| Crystal | E_g (eV) |
|---|---|
| RbTb2CuSe4 | 1.62 |
| TbCo9Si4 | 0 |
| Tb4O4Se3 | 1.38 |
| Mo3Tc | 0 |
| Tc2Zr | 0 |
| Cd0.908Zn0.092Te | 1.56 |
| HfS1.81Te0.19 | 0.88 |
| CuTlTe2 | 0.9 |
| Ni3TeO6 | 2.6 |
| Rb2TeBr6 | 2.19 |